Table 8. Forbidden gap of some solids
Material	Eg (eV)
Ca3Ir4Ge13	0
GePdYb	0